Kr (Fm-3m, 10 K) | experimental | elastic constant C44 2.7 GPa
Ag3Au (Fm-3m) | experimental | elastic constant C44 49 GPa
Pr (P63/mmc, 295 K) | experimental | elastic constant C44 14 GPa
CaO (Fm-3m) | experimental | elastic constant C44 81 GPa
Ti0.615V0.385 (Im-3m, 298 K) | experimental | elastic constant C44 41 GPa
Nb0.63Mo0.37 (Im-3m, 298 K) | experimental | elastic constant C44 41 GPa
Fe0.71Ni0.29 (Fm-3m) | experimental | elastic constant C44 114 GPa
SrF2 (Fm-3m, 298 K) | experimental | elastic constant C44 32 GPa
TiSe2 (P-3m1) | experimental | elastic constant C44 14 GPa
Pb (Fm-3m, 300 K) | experimental | elastic constant C44 15 GPa
Ni (Fm-3m) | experimental | elastic constant C44 124 GPa
YNi2B2C (I4/mmm, 300 K) | experimental | elastic constant C44 64 GPa